KZn2BO3Br2
Band gap: 5.93 eV

potassium bromide (KBr)
Band gap: 7.4 eV